The bandgap is 3.4 eV for CaLa2Ti3O10, 0 eV for CaRh2, 3.46 eV for CaBi2Nb2O9 and 3.6 eV for Sr2CaWO6.